UIr₃
Forbidden gap: 0 eV

LaIrSi
Forbidden gap: 0 eV

IrAs₂
Forbidden gap: 1.0 eV

La₃Ir₃O₁₁
Forbidden gap: 0.06 eV